In0.8Ga1.2HgSe4 possesses a band gap of 1.89 eV.

The band gap of Ga0.6In0.4As is 0.9 eV.

It takes 1.16 eV to lift an electron across the band gap of Cd3In2Te6.

Al1.04In0.96P2 has a 2.3 eV band gap.